Eg(Ag₃AuSe₂) = 0.9 eV.

For AuZn, the band gap is zero.

Rb₃AuP₂Se₈ is a semiconductor with a band gap of 2.22 eV.

The accepted value for the band gap of KPAuSe₃ is 1.93 eV.

AuSn is a metallic conductor, and has no band gap.

Eg(CsAu) = 2.5 eV.